For lithium indium ditelluride, the energy gap is 1.5 eV.

With an energy gap of 3.59 eV, cadmium telluromolybdate is a wide-gap material.

Chromium(II) telluride (CrTe) is a metal (Eg = 0 eV).

With an energy gap of about 0.3 eV, PbSe0.5Te0.5 is a narrow-gap material.

Take the energy gap of ditellurium iodide to be 0.69 eV.

Pd1.25Te2 is metallic, so its energy gap is 0 eV.

Take the energy gap of Li2TiTeO6 to be about 3.67 eV.

Bi0.3Sb1.7Te3 is known to have an energy gap of 0.2 eV.

CsCdTmTe3 exhibits an energy gap of around 2.01 eV.

Neodymium ditelluride (NdTe2)'s energy gap is approximately 0.48 eV.